Some typical values of the band gap are 0 eV for Y₃Os₈B₆, 2.0 eV for boron phosphide (BP), 0 eV for B₂OsSc, 0 eV for vanadium monoboride (VB), 4.46 eV for Ga₄B₂O₉ and 0 eV for PrNi₂B₂C.